Consider K2Ti6O13, which has a forbidden gap of 3.5 eV.

Ce2TeO2's forbidden gap is 2.1 eV.